In0.91Ga0.09As exhibits a bandgap of 0.47 eV. CsInSn2Se6 has a 1.78 eV bandgap. Ce3PtIn11 has no bandgap: it is a metal. It takes 4.28 eV to lift an electron across the bandgap of Ba2InO3F.